Gap
- PbBi2Se4: 0.32 eV
- Pb0.93Sn0.07Te: 0.16 eV
- Cu2PbGeS4: 1.55 eV
- Sb2PbO6: 3.54 eV